LaFe4Sb12 (Im-3, polycrystal, calorimetric) | experimental | Debye temperature 314 K
MnRhBi3 (Cmmm, orthorhombic layered, calorimetric) | experimental | Debye temperature 107 K
CsBr (Pm-3m, calorimetric) | experimental | Debye temperature 145 K
LaCl3 (P63/m, calorimetric) | experimental | Debye temperature 239 K
AgInTe2 (I-42d, calorimetric) | experimental | Debye temperature 156 K
HfPd2Al (Fm-3m, polycrystal, calorimetric) | experimental | Debye temperature 182 K
SrSi3Au (I4mm, polycrystal, calorimetric) | experimental | Debye temperature 410 K
FePd2Te2 (P21/m, monoclinic layered, calorimetric) | experimental | Debye temperature 176 K
Cr0.5Fe0.5Ga (R-3m, calorimetric) | experimental | Debye temperature 377 K
Mg3Sb0.4975Bi1.4925Te0.01 (P-3m1, calorimetric) | experimental | Debye temperature 191 K
Ta0.9W0.1Se2 (R3m, 3-layer polytype, calorimetric) | experimental | Debye temperature 203 K
Bi2Rh3S2 (C2/m, low-temperature threefold monoclinic superstructure, calorimetric) | experimental | Debye temperature 209 K
NiO (Fm-3m, calorimetric) | experimental | Debye temperature 595 K
Al2SiO5 (Pnnm, elastic) | experimental | Debye temperature 838 K
Sr2CuTe0.1W0.9O6 (I4/m, calorimetric) | experimental | Debye temperature 353 K
Mn2SiO4 (Pnma, elastic) | experimental | Debye temperature 533 K
KCl (Fm-3m, elastic, 273 K) | experimental | Debye temperature 224 K
Sb2Se3 (Pnma, calorimetric) | experimental | Debye temperature 177 K
Zr2Ni0.7Fe0.3 (I4/mcm, calorimetric) | experimental | Debye temperature 230 K
NbSi2 (P6222, calorimetric) | experimental | Debye temperature 579 K
BaZnAsF (P4/nmm, polycrystal, calorimetric) | experimental | Debye temperature 292 K
SrSm2Al2O7 (I4/mmm, 94.8% dense, elastic) | experimental | Debye temperature 598 K
CoTe2 (Pnnm, orthorhombic marcasite, calorimetric) | experimental | Debye temperature 273 K
CsNi2Se2 (I4/mmm, calorimetric) | experimental | Debye temperature 139 K